Table 4. Band gap of some solids
Material	$E_g$ (eV)
RhP₂	1.0
Rh₇B₃	0
ZrRhSi	0
NbPRh	0